Laboratory data

Measurements on KReO4 (I41/a, 298.15 K) yield a standard entropy of 168 J/(mol K).
Measurements on GeBi4Te7 (P-3m1, polycrystal, 298 K) yield a standard entropy of 611 J/(mol K).
By experiment, one obtains for GaSe (P-6m2, 298 K) a standard entropy of 72 J/(mol K).
Measurements on MgCO3 (R-3c, 298.15 K) yield a standard entropy of 66 J/(mol K).
Measurements on Mn (I-43m, 298.15 K) yield a standard entropy of 32 J/(mol K).
Measurements on MnS (Fm-3m, 298.15 K) yield a standard entropy of 80 J/(mol K).
By experiment, one obtains for Cu2PHO5 (Pnnm, powder, 298.15 K) a standard entropy of 168 J/(mol K).
Measurements on CoF2 (P42/mnm, 298.15 K) yield a standard entropy of 82 J/(mol K).
Measurements on Mg3(PO4)2 (P21/c, 298.15 K) yield a standard entropy of 189 J/(mol K).
Measurements on HgO (Pnma, 298.15 K) yield a standard entropy of 70 J/(mol K).
Measurements on LiAsF6 (R-3, 298.15 K) yield a standard entropy of 173 J/(mol K).
Measurements on Mn2SiO4 (Pnma, 298.15 K) yield a standard entropy of 156 J/(mol K).
By experiment, one obtains for Cu2AsHO5 (P21/c, powder, 298.15 K) a standard entropy of 182 J/(mol K).
Measurements on Ag3AsS3 (R3c, 298 K) yield a standard entropy of 283 J/(mol K).
Measurements on KMnO4 (Pnma, 298.15 K) yield a standard entropy of 172 J/(mol K).
By experiment, one obtains for SnS (Pnma, 298.15 K) a standard entropy of 77 J/(mol K).
Measurements on MgTi2O5 (Cmcm, powder, 298 K) yield a standard entropy of 127 J/(mol K).
By experiment, one obtains for ZnCO3 (R-3c, 298.15 K) a standard entropy of 81 J/(mol K).
Measurements on P (Cmce, 298 K) yield a standard entropy of 23 J/(mol K).
By experiment, one obtains for RbClO3 (R3m, 298.15 K) a standard entropy of 152 J/(mol K).
Measurements on Na2MoO4 (Fd-3m, 298.15 K) yield a standard entropy of 159 J/(mol K).
By experiment, one obtains for CrF2 (P21/c, 298.15 K) a standard entropy of 87 J/(mol K).
Measurements on SiO2 (C2/c, powder, 298.15 K) yield a standard entropy of 40 J/(mol K).
Measurements on MgF2 (P42/mnm, 298.15 K) yield a standard entropy of 57 J/(mol K).
By experiment, one obtains for Na2U(MoO5)2 (P212121, powder, 298.15 K) a standard entropy of 373 J/(mol K).
Measurements on AlF3 (R-3c, 298.15 K) yield a standard entropy of 66 J/(mol K).
Measurements on InP (F-43m, 298.15 K) yield a standard entropy of 60 J/(mol K).
Measurements on Os (P63/mmc, 298.15 K) yield a standard entropy of 33 J/(mol K).
Measurements on Bi2Te3 (R-3m, 298.15 K) yield a standard entropy of 261 J/(mol K).
Measurements on VTe2 (C2/m, 298.15 K) yield a standard entropy of 114 J/(mol K).